Take the band gap of MgTi2(PO5)2 to be 3.37 eV. Another example is Rb6(PS5)(P2S10), with a band gap of 2.3 eV. It takes 4.24 eV to lift an electron across the band gap of ScV0.1P0.9O4. What is the band gap of NH4H2PO4? It is 6.8 eV.